Another example is CsPb2Cl0.93Br4.07, with a bandgap of 3.88 eV. CsCdTmTe₃ (E_g = 2.01 eV) is a semiconductor.